NbMo (Im-3m) | measured | nanoindentation hardness 5.3 GPa
Ti0.82V0.18C (Fm-3m, load 0.006 N) | measured | nanoindentation hardness 31.9 GPa
NbN0.98 (Fm-3m, film, (001) face) | measured | nanoindentation hardness 17.8 GPa
Be (P63/mmc, polycrystal) | measured | nanoindentation hardness 3.4 GPa
Bi2Te3 (R-3m, load 0.005 N) | measured | nanoindentation hardness 0.9 GPa
Co2MoB4 (Immm, polycrystal, load 0.25 N) | measured | nanoindentation hardness 21.5 GPa
Ti0.71W0.29C (Fm-3m, load 0.006 N) | measured | nanoindentation hardness 34.2 GPa
Nb (Im-3m, polycrystal) | measured | nanoindentation hardness 0.461 GPa
Cr3Si (Pm-3n, (111) face, load 0.015 N) | measured | nanoindentation hardness 21.6 GPa
U (Cmcm, polycrystal) | measured | nanoindentation hardness 4 GPa
Ni0.8Mn0.2 (Fm-3m) | measured | nanoindentation hardness 1.45 GPa
UB4 (P4/mbm, polycrystal, load 0.015 N) | measured | nanoindentation hardness 28.4 GPa
Pb0.955Cd0.045Te (Fm-3m, (001) face, load 0.001 N, 295 K) | measured | nanoindentation hardness 1.062 GPa
LiTaO3 (R3c, (0001) face) | measured | nanoindentation hardness 9 GPa
TiNb2O7 (C2/m) | measured | nanoindentation hardness 8.7 GPa
WB4.2 (P63/mmc) | measured | nanoindentation hardness 39.7 GPa
Ca2AlFeO5 (Ima2) | measured | nanoindentation hardness 9.5 GPa
CoNi (Fm-3m, (100) face) | measured | nanoindentation hardness 0.83 GPa
Be (P63/mmc, polycrystal) | measured | nanoindentation hardness 2.4 GPa
Ta0.9V0.1C (Fm-3m, load 0.006 N) | measured | nanoindentation hardness 36.1 GPa
Ti0.48Al0.52N (Fm-3m) | measured | nanoindentation hardness 31.9 GPa
Ti0.44Ta0.48V0.08C (Fm-3m, load 0.006 N) | measured | nanoindentation hardness 31.3 GPa
LaB6 (Pm-3m, load 0.05 N) | measured | nanoindentation hardness 23 GPa
BaGa2GeSe6 (R3) | measured | nanoindentation hardness 4.25 GPa